According to lab measurements, TiO2 (P42/mnm) has an elastic constant C13 of 146 GPa. According to lab measurements, Mg2SiO4 (Pnma) has an elastic constant C13 of 63.9 GPa. According to lab measurements, AgGaS2 (I-42d) has an elastic constant C13 of 59.6 GPa. In the laboratory, Al0.86Sc0.14N (P63mc) shows an elastic constant C13 of 108 GPa.